Values from experiment

compound, source, value [eV]
"BaTiO3 (R3m, in the basal plane): Band gap of BaTiO3 in its tetragonal P4mm phase at room temperature, for light polarized perpendicular to the ferroelectric axis. This is the gap itself, not a shift from the R3m phase, and is estimated indirectly from an exponential (Urbach) absorption edge", lab-measured, 3.27